As measured, KBaB5O9 (P21/c, 296 K) is found to have a unit cell of 12.29 Å³ per atom.